For vanadium monocarbide, the band gap is zero.

Vanadium beryllide is a metal (E_g = 0 eV).

LiMgVO₄ has a 3.43 eV band gap.

V₃N is a metallic conductor, and has no band gap.

For V₃Pd, the band gap is zero.

The band gap of V₅Ge₃ is 0 eV, as it is metallic.

What is the band gap of vanadium(III) nitride (VN)? It has none, as it is a metal.

For sodium trioxovanadate(V), E_g = 3.1 eV.

Barium pyrovanadate (Ba₂V₂O₇) is a wide-gap material with a band gap of 3.09 eV.

V₃In is a metal (E_g = 0 eV).